LaNi₂AsN is a metallic conductor, and has no band gap.

La₇Ni₃ is a metallic conductor, and has no band gap.